| Compound | Band gap (eV) |
|---|---|
| BaZnSnSe₄ | 1.88 |
| Al0.08In1.92Se3 | 1.8 |
| BaGdCuSe₃ | 1.96 |
| In₂Se₃ (R3m) | 1.35 |
| Nb₂Se₃ | 0 |
| Sb0.4Bi0.6SeI | 1.34 |